The band gap of molybdenum monocarbide (MoC) is 0 eV, as it is metallic. The accepted value for the band gap of SnC₂(SN)₂ is around 3.37 eV. Scandium nickel borocarbide (ScNi₂B₂C) is metallic, so its band gap is 0 eV. How wide is the band gap in C₈H₆Cl₂N₂? It's approximately 3.8 eV. MoC0.5B0.5 is a metal, with no band gap. Zr₂SC is metallic, so its band gap is 0 eV. KHgC₄ is a metallic conductor, and has no band gap. Ta₂AlC is a metallic conductor, and has no band gap. Take the band gap of C₁₄H₁₀ to be 3.9 eV. Nb₂CS₂ is a metal, with no band gap.